| Crystal | Bandgap (eV) |
|---|---|
| EuCu2SiS4 | 2.36 |
| EuRhIn | 0 |
| Eu3InP3 | 0.5 |
| Eu | 0 |
| Eu2O3 | 4.3 |
| CsEuAsS3 | 2.0 |